The accepted value for the band gap of SrCd₂P₂ is 1.29 eV. Cd₃PCl₃'s band gap is 2.7 eV. Cd0.97Be0.03Te has a band gap of 1.61 eV. Zn0.33Cd0.67Se is a semiconductor with a band gap of 1.99 eV. Li₂Cd₃(SeO₃)₄ possesses a band gap of approximately 4.88 eV. The accepted value for the band gap of CdF₂ is about 8.0 eV.